The bandgap is 0.17 eV for Hg0.8Cd0.2Te, 1.77 eV for Cd4GeSe6, 2.43 eV for Zn5CdSe6, 3.8 eV for Sr2CdTeO6, 2.48 eV for Cd2NF, 3.76 eV for Li2CdSiS4, 0.55 eV for cadmium phosphide (Cd3P2), 0.75 eV for CeCd3P3, 2.05 eV for copper cadmium germanium sulfide (Cu2CdGeS4) and 2.5 eV for CdDy2S4.